CsHfCuS3
Forbidden gap: 1.7 eV

LaSO
Forbidden gap: 2.56 eV

Cu2ZnSn0.1Ge0.9S4
Forbidden gap: 2.2 eV

RuS1.96
Forbidden gap: 1.38 eV

CZSiS
Forbidden gap: 3.04 eV

La2O2SO4
Forbidden gap: 5.3 eV